For Sr2SiS4, the gap is approximately 4.35 eV. Strontium thiogallate possesses a gap of 4.4 eV. SrCdSnS4 (E_g = 2.05 eV) is a semiconductor. Strontium pyroantimonate (Sr2Sb2O7) possesses a gap of 4.0 eV. What is the gap of Sr18Ge9O5S31? It is 3.61 eV. E_g(SrSn(PO4)2) = 3.76 eV. SrGe3 is a metallic conductor, and has no gap. The valence and conduction bands of Sr4Ta2O9 are separated by 4.81 eV. For SrCu2O2, the gap is around 3.3 eV. Strontium stannate (SrSnO3) (E_g = 4.16 eV) is a wide-gap material.